Consider titanyl fluoride (TiOF₂), which has an energy gap of 2.97 eV.

Another example is SrLa₄Ti₄O₁₅, with an energy gap of 3.82 eV.

Going from MgTi₂(PO₅)₂ to La₄Ti₃O₁₂, the energy gap rises from 3.37 eV to 3.9 eV.